PbS0.5Se0.5 is a narrow-gap material. Its gap is 0.33 eV. Take the gap of La2PbSe4 to be 1.26 eV.